K₂Cu₂Sn₂Se₆ is a semiconductor. Its band gap is 1.04 eV. CuGaSnSe₄ has a 1.42 eV band gap. NbCu₃Se₄'s band gap is 2.14 eV. The conduction band of Cu₂CdGeSe₄ lies 1.2 eV above its valence band. Cu₂HgSnS₄ is known to have a band gap of 0.9 eV. The accepted value for the band gap of NdCuO₂ is about 3.14 eV.